Laboratory data

KF (Fm-3m): Photon energy at the low-energy edge of the F' optical absorption band in KF (an F vacancy holding two electrons, net charge -1); an absolute energy within the host's gap, not a shift by measurement -> value 1.24 eV
GaAs (F-43m, zincblende): band gap deformation potential by measurement -> value -9.5 eV
V2O5 (Pmmn, nanostructure): Depth of the oxygen-vacancy gap state below the conduction band edge (the split-off V 3d band) in oxygen-deficient V2O5, from the near-infrared emission peak that is absent in stoichiometric material; positive means below the band edge; vacancy site not resolved by measurement -> value 0.75 eV
Cu2O (Pn-3m, film): Activation energy of the acceptors induced by Ge doping in polycrystalline Cu2O films (level above the valence band edge; Ge amount not given) by measurement -> value 0.18 eV
Li2MnO3 (C2/m, powder): Apparent activation energy for long-range Li+ transport in Li2MnO3, from ac impedance; the quoting paper assigns it to the rate-limiting hop of a single Li vacancy, so it is a migration barrier, not a vacancy formation energy by measurement -> value 0.46 eV
Cu2O (Pn-3m, film): Optical (Tauc, direct forbidden) band gap of a 130 nm Cu2O film after implanting 1e14 Cr ions per cm2 at 10 keV into its top 26 nm or so, without annealing; up from 1.91 eV in the unimplanted film, which also held some metallic Cu by measurement -> value 2 eV
GaAs (F-43m, film, 0 K): Minimum band gap of the (GaAs)6/(AlAs)6 (001) superlattice (n = 6), from the valence-band top to the X-derived conduction state, measured and extrapolated to 0 K by measurement -> value 1.92 eV
PbCl2 (Pnma): Migration barrier of a Cl vacancy in PbCl2 (a hopping activation energy, not a formation energy), 0.38 eV, from ionic conductivity and Cl self-diffusion at 370-625 K. The 3-fold and 4-fold Cl sites are not distinguished by measurement -> value 0.38 eV
CdS (P63mc): Valence-band shear deformation potential D5 (equal to the exciton C5) of wurtzite CdS, in eV per unit strain. It multiplies the basal-plane shear (exx - eyy +/- 2i exy, with exy half the engineering shear angle) and mixes and pushes apart the A and B valence bands at the gap. Sign as in the Chuang-Chang Hamiltonian, tensile strain positive by measurement -> value -1.5 eV
Ga2S3 (Cc, 10 K): Height above the valence band edge of the native acceptor level in undoped monoclinic Ga2S3, on which the blue and red donor-acceptor emissions end at 10 K; linked to Ga vacancies by interpretation of the luminescence, not by direct identification by measurement -> value 0.42 eV
SiC (P63mc, film, 4H): activation energy for formation of Z1/2 centre by measurement -> value 4.3 eV
UO2 (Fm-3m): Formation energy of one uranium Frenkel pair (one U vacancy plus one U interstitial) in UO2; positive means it costs energy; ±0.5 eV; Matzke's 1987 recommended estimate from experimental data by measurement -> value 9.5 eV
TiO2 (Pbca, nanostructure): Band gap of unchanged brookite (Pbca) TiO2 from an indirect-transition Tauc plot, the reference for anatase (3.25 eV) and rutile (3.03 eV) found the same way by measurement -> value 3.25 eV
Mo (Im-3m): Formation energy of a single Mo vacancy in bcc Mo, 3.0 ± 0.3 eV (positive: energy needed to create one vacancy); experimental value quoted from Maier et al. 1979 by measurement -> value 3 eV
Ga2O3 (C2/m): Height of the Ni donor level (+/0) above the valence band maximum in Ni-doped beta-Ga2O3 (dilute Ni on the octahedral Ga site; zero-phonon, thermal ionisation level) by measurement -> value 1.1 eV
Si (Fd-3m): Height above the valence-band maximum of the dominant hole trap in p-type Si under a sputtered Nb contact, which the authors assign to a Nb point defect, presumably substitutional (±0.012 eV; 7e13 to 5e14 traps per cm3) by measurement -> value 0.556 eV